PtTh is a metal, with no band gap. YPtSb has a 0.16 eV band gap.